Na3VS4 (P-421c, tetragonal Na3[VS4], 130 K) | experimental | unit cell a = 13.44 Å, c = 7.91 Å
Er2Rh3Ga (R-3m, polycrystal) | experimental | unit cell c = 11.81 Å
Sc0.825Nb0.175Fe2 (P63/mmc, 300 K) | experimental | unit cell a = 4.95 Å, c = 8.09 Å
Mn2AlB2 (Cmmm, orthorhombic Fe2AlB2-type MAB phase) | experimental | unit cell a = 2.92 Å, b = 11.04 Å, c = 2.89 Å
C7H5NO5 (P-1, 120 K) | experimental | unit cell a = 5.12 Å, b = 8.78 Å, c = 9.27 Å
Cs4Fe3F10 (Cmce) | experimental | unit cell a = 6.3 Å, b = 14.61 Å, c = 14.11 Å, 19.1 Å³ per atom
PuH2.9 (P63/mmc) | experimental | unit cell a = 3.78 Å, c = 6.77 Å
C19H11 (P21/c, 173 K) | experimental | unit cell 10.6 Å³ per atom
TiFe1.6Ni0.4Al (Fm-3m, Heusler, Fe/Ni mixed on 8c, partial Ti/Al disorder) | experimental | unit cell a = 5.87 Å
MgTm2Se4 (Fd-3m, powder) | experimental | unit cell a = 11.47 Å
YAsO4 (I41/a) | experimental | unit cell a = 4.98 Å, c = 11.21 Å
Yb4Rh7Sb6 (Im-3m) | experimental | unit cell a = 8.66 Å
Bi2Se3 (R-3m) | experimental | unit cell a = 4.14 Å, c = 28.64 Å, 28.4 Å³ per atom
Sr2Cr1.198Re0.802O6 (Fm-3m) | experimental | unit cell a = 7.81 Å
SiNi2O4 (Fd-3m, 293 K) | experimental | unit cell a = 8.05 Å, 9.3 Å³ per atom
H5C3NO (Pca21, 298 K) | experimental | unit cell a = 12.01 Å, b = 7.9 Å, c = 7.47 Å, 8.9 Å³ per atom
LaPtBN (P4/nmm) | experimental | unit cell c = 7.86 Å
Cs2Pb(ICl)2 (I4/mmm) | experimental | unit cell a = 5.64 Å, c = 18.88 Å
NdCuAs2 (P4/nmm, powder) | experimental | unit cell c = 10.02 Å
Mg2P2O7 (P21/c) | experimental | unit cell b = 8.29 Å
TiNi2In (Fm-3m) | experimental | unit cell a = 6.1 Å
H7C4Cl3O (P21/c, 150 K) | experimental | unit cell 13.4 Å³ per atom
Rb2Be3Cd2F12 (P213) | experimental | unit cell a = 10.38 Å, 14.7 Å³ per atom
Na2S2O3 (P21/c) | experimental | unit cell 16.0 Å³ per atom
BaLu6Ge7O24 (P21/m, 298 K) | experimental | unit cell 13.8 Å³ per atom
BaNa2Si4 (Ima2, 296 K) | experimental | unit cell a = 9.52 Å, b = 17.98 Å, c = 8.57 Å, 26.2 Å³ per atom
ReH4NO4 (I41/a, 100 K) | experimental | unit cell a = 6 Å, c = 12.43 Å, 11.2 Å³ per atom
CuC6N5H4 (P-1, 293 K) | experimental | unit cell 10.6 Å³ per atom
As2Pb2O5 (P21/c) | experimental | unit cell 17.3 Å³ per atom
PH11C2N2O4 (P21/c, 293 K) | experimental | unit cell 8.2 Å³ per atom
Bi2O3 (Pccn, 293 K) | experimental | unit cell a = 4.96 Å, b = 12.73 Å, c = 5.59 Å, 17.6 Å³ per atom
Rb2In3 (I4/mmm) | experimental | unit cell a = 6.87 Å